Table 4. Bandgap of some solids
Material	$E_g$ (eV)
UPt4Ge12	0
vanadium(III) oxychloride	2.0
V3Ir	0
vanadium trialuminide	0
lutetium orthovanadate (LuVO4)	3.8
Ti0.997V0.003O2	3.16